Band gap
- Bi0.5Y0.5VO4: 2.7 eV
- Pb₃Y: 0 eV
- Y₄AlSiNO₈: 4.56 eV
- LaS₃Y: 2.0 eV